composition, source, value [eV]
"PbFCl (P4/nmm, tetragonal layered PbFCl type): formation enthalpy of a Schottky defect set (V_Pb + V_F + V_Cl), from conductivity perpendicular to c", measured, 2.67
"BiBrO (P4/nmm, nanostructure): Band gap of (001) nanosheets with a built-in, inhomogeneous compressive in-plane strain of about 1.8%, against 2.82 eV for nearly strain-free nanosheets grown at lower pH; the strain comes from growth and was not applied", measured, 2.68
"Cu2O (Pn-3m, polycrystal): Activation energy of the p-type conductivity of polycrystalline Cu2O doped with 20 ppm Cr relative to Cu; nearly the same as the 0.33 eV of undoped Cu2O, so the Cr shows no electrical doping effect", measured, 0.34
"InCuSe2 (I-42d): Apparent enthalpy of solution of Na in near-stoichiometric CuInSe2 (Cu/In = 0.98) from a NaF layer: Arrhenius energy of the Na solubility, from two temperatures only (420 and 480 degC); positive means solubility rises on heating. Dilute Na (0.3-1.7e18 cm-3), which the authors place on Cu vacancies rather than In sites", measured, 1.4
"ZnTe (F-43m, film): Band-gap bowing parameter b of ZnSexTe1-x (uncertainty 0.05 eV); positive b means the gap lies b*x*(1-x) below the straight line between ZnTe and ZnSe", measured, 1.4
"Pt (Fm-3m): Formation energy of one Pt vacancy in high-purity platinum (positive: costs energy), from quenching, ±0.04 eV", measured, 1.2
"GaN (P63mc, 18 K): Height above the valence band maximum of the (-/0) acceptor level of dilute Ca on the Ga site in GaN, from photoluminescence (uncertainty 0.02 eV)", measured, 0.5
"Ba5Nb4O15 (P-3m1, polycrystal, 86.17% dense): Activation energy of grain-interior ionic conduction in wet air (300-550 degC) with a nominal 1 mol% Zr substituted for Nb, in a ceramic sintered at 1400 degC; higher than the 0.54 eV of the undoped ceramic made the same way", measured, 0.59
"Si (Fd-3m, 80 K): Deep level of the Mo-related centre in Mo-doped silicon, height above the valence band edge at 80 K (dilute Mo)", measured, 0.298
"AlCuS2 (I-42d, nanostructure): Bowing coefficient of the band gap of CuAl(x)Fe(1-x)S2 nanocrystals, with Fe replacing Al (not Cu) over the whole range, as the gap falls from 3.48 eV in CuAlS2 to 0.53 eV in CuFeS2", measured, 1.59
"SiC (P63mc, 4-layer polytype): Depth of the acceptor-like deep level of iridium in 4H-SiC below the conduction band edge (Ec minus level energy, positive means below Ec), for trace Ir from the decay of implanted radioactive 188Pt", measured, 0.82
"WSe2 (P-6m2, film, 1 layer): Bowing parameter b of the optical gap (photoluminescence peak) of monolayer Mo(1-x)W(x)Se2, in E(x) = x E(WSe2) + (1-x) E(MoSe2) - b x(1-x), fitted to x = 0, 0.14, 0.75 and 1; positive b means that replacing W by Mo lowers the gap below the straight line from WSe2 (1.67 eV) to MoSe2 (1.56 eV)", measured, 0.14